| Crystal | Band gap (eV) |
|---|---|
| CuTeI | 1.4 |
| Cu2ZnSn0.1Ge0.9S4 | 2.2 |
| Ca2CuO3 | 1.7 |
| Ba3Sc2Cu2Se2O5 | 3.09 |
| LaCu6 | 0 |
| Cu | 0 |